Table 4. Bandgap of some solids
Material	E_g (eV)
Cs2LiYCl6	7.5
Y2Ta2O5N2	2.2
MgY2S4	2.38
Re3Si5Y2	0
AgY	0
YCr6Ge6	0
Y4Si3S12	2.5
NaYbSe2	1.9
YbAlO3	5.0
Yb(MnSb)2	0.4